{"formula": "MoSe2 (P63/mmc)", "source": "lab-measured", "elastic constant C12 [GPa]": 49}
{"formula": "PbMoO4 (I41/a)", "source": "lab-measured", "elastic constant C12 [GPa]": 68}
{"formula": "HoNi2B2C (I4/mmm, 77 K)", "source": "lab-measured", "elastic constant C12 [GPa]": 165}
{"formula": "SrCl2 (Fm-3m, 195 K)", "source": "lab-measured", "elastic constant C12 [GPa]": 17}
{"formula": "InP (F-43m)", "source": "lab-measured", "elastic constant C12 [GPa]": 56}
{"formula": "BaTiO3 (P4mm)", "source": "lab-measured", "elastic constant C12 [GPa]": 107}
{"formula": "Sr(NO3)2 (Pa-3, 293 K)", "source": "lab-measured", "elastic constant C12 [GPa]": 29}
{"formula": "K2ClBr (Fm-3m, 300 K)", "source": "lab-measured", "elastic constant C12 [GPa]": 8}
{"formula": "ZrC (Fm-3m, roughly, at room temperature, from phonon dispersion curves)", "source": "lab-measured", "elastic constant C12 [GPa]": 100}
{"formula": "ZnFe2O4 (Fd-3m)", "source": "lab-measured", "elastic constant C12 [GPa]": 141}
{"formula": "Hf0.818Y0.182O1.909 (Fm-3m)", "source": "lab-measured", "elastic constant C12 [GPa]": 108}
{"formula": "TmZn (Pm-3m, at 300 K)", "source": "lab-measured", "elastic constant C12 [GPa]": 55}
{"formula": "CsCl (Pm-3m, 300 K)", "source": "lab-measured", "elastic constant C12 [GPa]": 8.9}
{"formula": "MgF2 (P42/mnm, 298 K)", "source": "lab-measured", "elastic constant C12 [GPa]": 90}
{"formula": "Os (P63/mmc, 300 K)", "source": "lab-measured", "elastic constant C12 [GPa]": 230}
{"formula": "SiC (P63mc, 6-layer polytype, 300 K)", "source": "lab-measured", "elastic constant C12 [GPa]": 111}